The gap is 1.67 eV in CrFeO3, against 1.3 eV in CuNb3O8. Cerium scandate exhibits a gap of around 2.91 eV. Li2ZrTeO6 is known to have a gap of approximately 4.06 eV. Copper(II) orthovanadate is a semiconductor. Its gap is 2.0 eV. Consider Na2Ta4O11, which has a gap of 4.3 eV. Another example is DyV2BiO8, with a gap of about 2.66 eV. TbMn2O5 is a semiconductor with a gap of 1.4 eV. Ba2GdSbO6 is known to have a gap of 4.46 eV. Silver iodate (AgIO3) has a 3.4 eV gap.